The gap of Hf₅Re₂₄ is 0 eV, as it is metallic.

Hafnium mononitride is metallic, so its gap is 0 eV.

KHfCuS₃ (Eg = 1.7 eV) is a semiconductor.

HfRh has a gap of 0 eV. It is a metal.

The gap in HfS1.6Se0.4 amounts to approximately 1.73 eV.

Hf₅Ge₃ has a gap of 0 eV. It is a metal.